Laboratory data

## BaFe2Se2O (Pmmn, powder, orthorhombic, beta-BaFe2S3 type, Pmmn setting, 300 K)
Measured results
unit cell: a = 4.14 Å, b = 9.87 Å, c = 6.73 Å

## LaMnO3 (Pnma, orthorhombic perovskite, O' phase, Pbnm setting, 300 K)
Measured results
unit cell: a = 5.54 Å, b = 5.75 Å, c = 7.7 Å

## C16H22Br2I4N2Pb (P21, 100 K)
Measured results
unit cell: 13.8 Å³ per atom

## Be12Mo (I4/mmm)
Measured results
unit cell: c = 4.23 Å